GaSe (P-6m2): Decrease in the frequency of the E'(2) rigid-layer shear phonon of ε-GaSe on doping with 2.07 mass% Te, from 0.584 THz (undoped) to 0.564 THz; a positive value means softening | measured | value 0.02 THz